Table 2. Bandgap of some solids
Material	$E_g$ (eV)
CePt3Si	0
magnesium metasilicate (MgSiO3)	8.8
SrSi6N8	3.6
K2EuSiSe5	2.0